Eg(Ag₃AsS₃) = 2.0 eV. Ag₂SnTe₃ (Eg = 0.08 eV) is a narrow-gap material. The bandgap of Ag₄Ge is 0 eV, as it is metallic. The bandgap of Ag₈GeTe₆ is 0.43 eV. The bandgap of AgBiTe₂ (0.3 eV) is narrower than that of Ag₈SiSe₆ (0.97 eV). FeAgO₂ is a semiconductor whose bandgap is 1.82 eV. What is the bandgap of YbAgCu₄? It has none, as it is a metal. AgMnO₂ exhibits a bandgap of about 1.43 eV. AgMg is metallic, so its bandgap is 0 eV.